For Pb0.6Ge0.4Se, the band gap is 0.4 eV. What is the band gap of Ge2Sb2Te5? It is 0.5 eV.